According to lab measurements, Sr2Cr3(AsO)2 (I4/mmm, powder, 300 K) has a unit cell of a = 4.01 Å, c = 18.83 Å.